| Crystal | Bandgap (eV) |
|---|---|
| ZrIr₂ | 0 |
| Ge₅Ir₃Y₂ | 0 |
| ErIr₄B₄ | 0 |
| EuIr₄In₂Ge₄ | 0.26 |